Laboratory data

## ZnO (P63mc)
Experimental results
pressure slope of the gap: 24.7 meV/GPa